Ti0.997V0.003O2 is a wide-gap material with a gap of around 3.16 eV.

V has no gap: it is a metal.